Cu2.09Zn1.06Ge0.95Se4 is a semiconductor. Its band gap is around 1.31 eV.

Another example is SnS1.2Se0.8, with a band gap of 1.71 eV.

LiEuPSe4 is a semiconductor whose band gap is around 2.0 eV.

AgAlSe2 is a semiconductor with a band gap of approximately 2.55 eV.

How wide is the band gap in HgCr2Se4? It's 0.84 eV.

(TaSe4)2I is known to have a band gap of 0.26 eV.